Energy gap
- K2Cu2GeS4: 2.3 eV
- PrMo6S8: 0 eV
- NaInS2: 2.3 eV
- KAgTeS3: 2.4 eV
- C18H14N2O2S2: 2.46 eV
- KHfCuS3: 1.7 eV